| Material | Eg (eV) |
|---|---|
| BaS | 3.8 |
| Ba3Sn0.87Bi2.13Se8 | 0.79 |
| ZnBaOS | 3.9 |
| BaTiSe3 | 0.2 |
| Ba2Mo15Se19 | 0 |
| BaBiBS4 | 2.34 |